| Material | E_g (eV) |
|---|---|
| rhodium diarsenide | 1.15 |
| Ga0.877In0.123As0.112Sb0.888 | 0.58 |
| ThNiAsN | 0 |
| Ca2CdAs2 | 1.0 |
| magnesium silicon arsenide (MgSiAs2) | 1.83 |
| AsSBr | 2.5 |
| gallium arsenide (GaAs) | 1.42 |
| SrRbFe4As4 | 0 |
| magnesium arsenide | 2.6 |
| barium manganese arsenide | 0.86 |